Table 6. Band gap of some solids
Material	$E_g$ (eV)
Cu3NbS3.2Se0.8	2.43
Cs2HgSn3Se8	1.96
Cu1.1Al0.9Se1.9	2.61
KSmGeSe4	2.2
EuSe	1.8
Cu1.92Zn0.98Ge0.18Si0.85Se4	1.95